For bismuth(III) telluride, the band gap is 0.15 eV.

AgTe₃ is metallic, so its band gap is 0 eV.

What is the band gap of Cd0.9766Zn0.0234Te? It is 1.51 eV.

Another example is Hg₃Te₂Cl₂, with a band gap of about 2.63 eV.

Another example is cerium sesquitelluride, with a band gap of about 1.2 eV.

CuIn₅Te₈ (Eg = 0.94 eV) is a semiconductor.

The band gap of cadmium(II) telluride is around 1.48 eV.

BaCuTeF possesses a band gap of 2.3 eV.

AgIn₅Te₈ (alloy) possesses a band gap of 0.99 eV.

TeI (α) is a semiconductor with a band gap of 1.32 eV.